Take the forbidden gap of Mn2Ga2S5 to be approximately 1.58 eV.

With a forbidden gap of 1.28 eV, YMO is a semiconductor.

The forbidden gap of Mn3P is 0 eV, as it is metallic.

Mn2Ga has no forbidden gap: it is a metal.